composition & method & band gap [eV] \\
\hline
InCuSnS4 (Fd-3m, UV-vis diffuse reflectance) & experiment & 1.57 \\
CuGaSeTe (I-42d, film, optical transmittance and reflectance) & experiment & 1.5 \\
AgAl0.2Ga0.8O2 (Pna21, UV-vis absorption) & experiment & 2.31 \\
MnTe (P63/mmc, roughly, an indirect gap, at liquid-helium temperature, on a bulk sample) & experiment & 1.3 \\